For dicesium uranium hexachloride (Cs2UCl6), the band gap is about 3.17 eV. C5H6ClN3O2 is a semiconductor with a band gap of approximately 2.87 eV. Ba1.724H2.447Cl has a band gap of about 3.1 eV. With a band gap of 2.08 eV, Ca3Fe2Cl2O5 is a semiconductor.